CuGaSe0.75Te1.25
Bandgap: 1.44 eV

copper tantalum sulfide
Bandgap: 2.75 eV

CuPd
Bandgap: 0 eV

Cu2.05Mn0.98Sn0.99Se4
Bandgap: 1.21 eV

CsCe₂CuSe₄
Bandgap: 1.55 eV

copper antimony disulphide (CuSbS₂)
Bandgap: 1.5 eV

Sr0.95Ti0.95Cu0.05O3
Bandgap: 3.27 eV

UCuSn
Bandgap: 0 eV

Cu0.7Zn0.3
Bandgap: 0 eV

copper germanium sulfide (Cu₂GeS₃)
Bandgap: 1.59 eV